Eg(RbAuCl₄) = 2.37 eV. The accepted value for the bandgap of Rb₄GeP₄Se₁₂ is 2.0 eV.